For LaCoAsO, the band gap is zero.

What is the band gap of CoLa₃? It has none, as it is a metal.

CoLu₃ is a metallic conductor, and has no band gap.

Cobalt monoboride (CoB) is a metallic conductor, and has no band gap.